Table 6. Forbidden gap of some solids
Material	$E_g$ (eV)
rubidium hydride (RbH)	4.91
Rb2CuCl2Br2	1.88